Values from experiment

ZrB2 (P6/mmm, powder, 300 K) by measurement -> unit cell a = 3.168 Å, c = 3.531 Å
Ba7Li2P12(PbO20)2 (P-1, 296 K) by measurement -> unit cell a = 7.548 Å, b = 7.838 Å, c = 15.829 Å